What is the band gap of Y? It has none, as it is a metal.

Y₃Ir is metallic, so its band gap is 0 eV.

Eg(Y₃GaO₆) = 5.49 eV.

Take the band gap of SrY₂S₄ to be 3.1 eV.